Q: What unit cell has been measured for Na3BP2 (P21/c)?
A: a = 6.995 Å, b = 9.279 Å, c = 9.159 Å.

Q: What unit cell has been measured for Ba(AgAs)2 (I4/mmm, 295 K)?
A: a = 4.603 Å, c = 10.867 Å.

Q: What unit cell has been measured for Fe2CrAl (Fm-3m, powder, 295 K)?
A: a = 5.791 Å.

Q: What unit cell has been measured for K2Hg7 (P-3m1, powder)?
A: a = 6.718 Å, c = 6.413 Å.

Q: What unit cell has been measured for LaAlH6 (R-3m, powder)?
A: a = 6.514 Å, c = 6.327 Å.

Q: What unit cell has been measured for Na3PS4 (I-43m, powder)?
A: a = 6.978 Å.

Q: What unit cell has been measured for Ta4GaTe4Se4 (F-43m, 295 K)?
A: a = 10.842 Å, 24.51 Å³ per atom.

Q: What unit cell has been measured for Rb3Cr2Br9 (P63/mmc, 296 K)?
A: a = 7.353 Å, c = 18.599 Å.